The conduction band of IrP2 lies 1.1 eV above its valence band.

CuIr2S4 has an energy gap of around 0.15 eV.

La2CoIrO6's energy gap is 0.26 eV.

The energy gap of ZrIr2 is 0 eV, as it is metallic.

The energy gap of Sr2IrO4 is 0.62 eV.

Ir2Ga9 is a metallic conductor, and has no energy gap.

Nb3Ir is a metal, with no energy gap.

Ir4Sc5Si10 has no energy gap: it is a metal.

CuInS0.8Se1.2 has a 1.09 eV energy gap.

For LaRhIn5, the energy gap is zero.